C5HFOS (P21/c, 100 K) was studied experimentally, and its unit cell equals 12.86 Å³ per atom.
As measured, ZrRu2 (P63/mmc) is found to have a unit cell of a = 5.141 Å, c = 8.509 Å, 16.23 Å³ per atom.
U2H24C6S3N2O19 (P-1, 150 K) was studied experimentally, and its unit cell equals 9.94 Å³ per atom.
As measured, C6H3N2 (P21/c, 150 K) is found to have a unit cell of 11.29 Å³ per atom.
EuCuSeF (P4/nmm) was studied experimentally, and its unit cell equals a = 4.057 Å, c = 8.815 Å, 18.14 Å³ per atom.
EuCd2P2 (P-3m1, powder) was studied experimentally, and its unit cell equals a = 4.324 Å, c = 7.179 Å.
TbTiSi (P4/nmm, powder) was studied experimentally, and its unit cell equals c = 7.579 Å.
Ba4TbRu3O12 (R-3m, powder) was studied experimentally, and its unit cell equals a = 5.831 Å, c = 29.013 Å.
Ba2NbN3 (C2/c) was studied experimentally, and its unit cell equals a = 6.132 Å.
As measured, CeVGe3 (P63/mmc, polycrystal) is found to have a unit cell of a = 6.231 Å, c = 5.673 Å.
LiH7C4O2 (P21/c, 298 K) was studied experimentally, and its unit cell equals 9.52 Å³ per atom.
CuH8C10Br2N2 (C2/c, 120 K) was studied experimentally, and its unit cell equals 11.72 Å³ per atom.